Some typical values of the band gap are 1.31 eV for MnV2O6 and 0.25 eV for Ti4O7.